The bandgap is 3.91 eV for Li6PS5I, 1.89 eV for K2SnAs2S6, 1.8 eV for InTlSnS4, 2.8 eV for AGGS (AgGaGeS4), 0.9 eV for In4S5 and 2.14 eV for Ga2Sn2S5.